Band gap
- Lu₂NiMnO₆: 1.56 eV
- LaNiSi: 0 eV